Eg(tin(IV) iodate (Sn(IO3)4)) = 3.96 eV.

The valence and conduction bands of bismuth selenoiodide (BiSeI) are separated by 1.32 eV.

The accepted value for the band gap of CsNiI3 is 1.47 eV.

How wide is the band gap in tin diiodide (SnI2)? It's 2.4 eV.